Values from experiment

## Zn (P63/mmc): Temperature at which hcp zinc was seen to melt on heating under a pressure of 5.7 GPa (the temperature itself, not a shift; it is above the ambient-pressure melting point)
Experimental results
value: 953 K

## AlN (P63mc): Implantation temperature above which trace Li in AlN diffuses and takes up substitutional lattice sites; when implanted at room temperature it sits mainly on interstitial sites
Experimental results
value: 700 K

## Cr (Im-3m): Néel temperature (spin-density-wave antiferromagnetic order) of bulk Cr with 2.9 at.% Co; pure Cr orders at 311 K
Experimental results
value: 320 K

## Dy (P63/mmc, film, 4 nm): Ferromagnetic Curie temperature of a 4 nm Dy(0001) film under compressive (negative) biaxial basal-plane strain, grown coherently between Lu layers (nominal misfit about -2.4%); unstrained bulk Dy has 85 K
Experimental results
value: 175 K

## Mn3GaN (Pm-3m, film, 30 nm): Neel temperature (approximate) of the non-collinear triangular antiferromagnetic order in a (001) film under about +0.46% biaxial tensile strain (in-plane a = 3.916 A, out-of-plane c = 3.891 A, against 3.898 A for the cubic bulk)
Experimental results
value: 345 K

## BaTiO3 (P4mm, polycrystal, 97.7% dense): Orthorhombic-to-tetragonal ferroelectric transition temperature (lower limit of the tetragonal phase) of BaTiO3 with 5% of the Ti replaced by Hf, up from about 290 K in the undoped ceramic made the same way
Experimental results
value: 315 K

## Zn(CoO2)2 (Fd-3m, film): Temperature below which field-cooled and zero-field-cooled magnetisation curves separate, attributed to uncompensated antiferromagnetic order, in Zn-rich ZnCo2O4 with about 9% Ni relative to Co (estimated from sputter rates)
Experimental results
value: 7 K

## MnO2 (I4/m, nanostructure): Néel temperature (about 13 K) of antiferromagnetic order with a weak parasitic ferromagnetic component in oxygen-deficient α-MnO2 nanowires, about 10 K below that of a bulk single crystal
Experimental results
value: 13 K

## SrCuO2 (Cmcm): Antiferromagnetic Cu-O-Cu superexchange J/kB along the chains (positive = antiferromagnetic) with 1% of Cu replaced by Pd, from the linear term of the heat capacity: 1930 ± 200 K, against 2060 ± 100 K in undoped SrCuO2, a decrease within the uncertainties
Experimental results
value: 1930 K

## Ca5(IrO4)3 (P-62m): Antiferromagnetic ordering temperature (uncertainty 1 K) of Ca5Ir3O12 with 11% of the Ca replaced by Sr, (Ca0.89Sr0.11)5Ir3O12; the temperature itself, not a shift
Experimental results
value: 9 K

## Nb4GaS8 (F-43m, powder): Highest superconducting transition temperature under pressure (from the resistance drop), reached at 26 GPa; the crystal is a Mott insulator at ambient pressure
Experimental results
value: 4 K

## TiSe2 (P-3m1, 6-layer polytype, film, 1 layer): Ordering temperature of the (2x2) charge density wave in single-layer TiSe2 on graphene/SiC; higher than the about 205 K of the bulk crystal
Experimental results
value: 232 K

## Mn3SnC (Pm-3m, polycrystal): Magnetic ordering temperature: first-order transition from the ferrimagnetic state (coexisting antiferromagnetic and ferromagnetic Mn sublattices) below to the paramagnet above
Experimental results
value: 286 K

## SrSnO3 (Pnma, powder): Temperature at which bulk SrSnO3 (Pnma at room temperature) changes on heating from the intermediate orthorhombic Imma phase to tetragonal I4/mcm (first-order octahedral-tilting transition)
Experimental results
value: 1062 K

## MnAl (P4/mmm, polycrystal): Ferromagnetic Curie temperature of Ga-free L10 Mn54.5Al45.5, the start (x = 0) of the series Mn54.5Al45.5-xGax, along which it falls almost linearly as Ga replaces Al
Experimental results
value: 644 K

## CuGeO3 (Pmma): Néel temperature of the antiferromagnetic order induced by replacing 3% of the Cu with Ni (undoped CuGeO3 has no Néel order)
Experimental results
value: 3 K

## Fe2GeO4 (Fd-3m, powder): Upper magnetic ordering temperature of Fe2GeO4: on cooling, paramagnet to incommensurate amplitude-modulated antiferromagnetic order with propagation vector near (2/3, 2/3, 0)
Experimental results
value: 8.6 K

## SrMnO3 (P63/mmc, 4-layer polytype, powder): Néel temperature (antiferromagnetic order) of 4H Sr0.6Ba0.4MnO3, in which 40% of the Sr is replaced by Ba
Experimental results
value: 266 K

## NaNbO3 (Pm-3m, powder): Temperature at which the ferroelectric rhombohedral R3c phase of NaNbO3 turns into the antiferroelectric Pbcm phase on heating; R3c is the low-temperature phase and the transition has a large thermal hysteresis
Experimental results
value: 265 K

## Sr2CoTeO6 (P21/c, powder): Temperature of the continuous octahedral-tilt transition from P21/n (below) to I2/m (above) with 75% of the Co replaced by Fe; undoped Sr2CoTeO6 is still P21/n at room temperature, so Fe lowers it
Experimental results
value: 138 K

## EuTe (Fm-3m, film, 40 nm, (001) face): Néel temperature (antiferromagnetic order) of a EuTe(001) film about 40 nm thick on Si(100); the source quotes 9.8 K for bulk EuTe
Experimental results
value: 10.5 K

## Te2Mo (P21/m): Temperature of the first-order stacking transition from monoclinic 1T' (stable above) to orthorhombic Td (stable below) on cooling, in MoTe2 with 50% of the Mo replaced by W (249 K without W)
Experimental results
value: 424 K

## FeGe (P6/mmm): Onset temperature of the incommensurate (canted, double-cone) antiferromagnetic order in hexagonal FeGe annealed at 560 °C, which the authors find leaves uniformly spread Ge vacancies on the Ge1 site in the kagome plane (about 1 Ge atom in 400 lost per anneal, from mass loss). It is lowered from about 65 K in crystals annealed at 320 °C, where the vacancies have gathered into extended defects and the rest is stoichiometric
Experimental results
value: 27 K

## Ba(NiAs)2 (I4/mmm): Temperature of the first-order, hysteretic transition to the triclinic phase with commensurate charge-density-wave order, with P replacing 4.8% of the As in BaNi2As2; lowered from about 135 K in the undoped crystal
Experimental results
value: 80 K

## MnAsRh (P-62m): Curie temperature of the spin-canting transition, on cooling, from the high-temperature antiferromagnetic phase to the phase with a ferromagnetic component
Experimental results
value: 176.5 K

## NbFe2 (P63/mmc, polycrystal): Temperature of the first-order transition from ferromagnetic (below) to antiferromagnetic (above) order with 80% of the Nb in NbFe2 replaced by Hf
Experimental results
value: 253 K

## Co (P63/mmc): Approximate ferromagnetic Curie temperature of a uniform hcp Co-Cr alloy with 25 at.% of the Co replaced by Cr
Experimental results
value: 420 K

## TaSe2 (P-3m1, film, 150 nm): Commensurate-to-incommensurate charge-density-wave transition temperature of a 150 nm (bulk-like) 1T-TaSe2 flake, upper end of the measured 468-473 K interval; it falls as the flake is thinned
Experimental results
value: 473 K

## Fe2N (P-31m, powder): Ferromagnetic Curie temperature of epsilon-Fe2(N0.715C0.285)0.92, with carbon in place of 28.5% of the nitrogen; higher than the 222 K of carbon-free epsilon-Fe2N0.91 with nearly the same interstitial content
Experimental results
value: 336 K

## La3GaFeS7 (P63): Temperature of the maximum in magnetic susceptibility, ascribed to short-range spin correlations within the one-dimensional Fe chains (not a long-range ordering temperature)
Experimental results
value: 210 K

## Pt (Fm-3m): Melting temperature of platinum under a pressure of 106.9 ± 9.3 GPa (±170 K), up from 2041 K at ambient pressure
Experimental results
value: 4480 K

## SrHfO3 (Pnma, powder): Approximate temperature from which SrHfO3 (Pnma at room temperature) is tetragonal I4/mcm on heating, after the Cmcm to I4/mcm octahedral tilt transition
Experimental results
value: 1000 K